CsCuS6 has a wider band gap (2.2 eV) than Cs(SbS2)2 (2.05 eV).